GaP0.2As0.8 has a 1.65 eV band gap. Ga0.917In0.083As0.079Sb0.921 is a semiconductor. Its band gap is 0.62 eV. As0.72P0.28 is a narrow-gap material. Its band gap is 0.17 eV. It takes 0.8 eV to lift an electron across the band gap of RuAs2.